{"formula": "MgTe (F-43m, film)", "source": "lab-measured", "unit cell": "a = 6.42 Å"}
{"formula": "TmSnPd2 (Fm-3m)", "source": "lab-measured", "unit cell": "a = 6.74 Å, 19.14 Å³ per atom"}